Reported measurements

KDyMo2O8 (Pbcn, 100 K) by measurement -> unit cell a = 5.078 Å, b = 18.121 Å, c = 7.943 Å, 15.23 Å³ per atom
Dy2O2CN2 (P-3m1, powder) by measurement -> unit cell a = 3.727 Å
Rb2GeO3 (P21/c) by measurement -> unit cell 19.72 Å³ per atom
CuAgPO4 (P21/c, 293 K) by measurement -> unit cell 11.65 Å³ per atom
YbIrSb (Pnma) by measurement -> unit cell b = 4.447 Å
Al9Co2 (P21/c) by measurement -> unit cell b = 6.29 Å
Ba3Al2Sn2 (Immm) by measurement -> unit cell a = 4.594 Å, b = 5.23 Å, c = 20.634 Å, 35.41 Å³ per atom
Gd2S2O (P21/c, 293 K) by measurement -> unit cell 19.89 Å³ per atom
YbCeSe3 (Cmcm) by measurement -> unit cell a = 4.023 Å, b = 13.065 Å, c = 9.885 Å
KMo5O13 (Cmcm, 293 K) by measurement -> unit cell a = 6.603 Å, b = 8.955 Å, c = 16.844 Å, 13.10 Å³ per atom
Li2Ge2O5 (Cc) by measurement -> unit cell a = 5.99 Å, b = 15.19 Å, c = 4.97 Å
Hf2InC (P63/mmc, powder) by measurement -> unit cell c = 14.74 Å
LuB2Os3 (P6/mmm, polycrystal, 295 K) by measurement -> unit cell a = 5.449 Å, c = 3.058 Å
NdNiC2 (Amm2, powder, orthorhombic CeNiC2-type, Amm2 setting, 300 K) by measurement -> unit cell a = 3.783 Å, b = 4.536 Å, c = 6.128 Å
KB3H3 (Fm-3m) by measurement -> unit cell a = 8.839 Å, 12.33 Å³ per atom
LuNiC2 (Amm2, powder, 295 K) by measurement -> unit cell a = 3.45 Å, b = 4.479 Å, c = 5.986 Å